For CsCuS6, the band gap is 2.2 eV.

What is the band gap of BiCuOS0.5Se0.5? It is around 0.89 eV.

Eg(Sr2GeGa2S6O) = 3.15 eV.

The band gap is 3.0 eV in K4GeP4S12, against 1.61 eV in Cu2CdGeS1.6Se2.4.

Cs2HgSn3S8 exhibits a band gap of approximately 2.72 eV.

For Cu2ZnSnS0.92Se3.08, Eg = 1.19 eV.

LiZnPS4 possesses a band gap of 3.38 eV.

Another example is SrHgSnS4, with a band gap of around 2.72 eV.

Pb14As6S23 possesses a band gap of about 1.38 eV.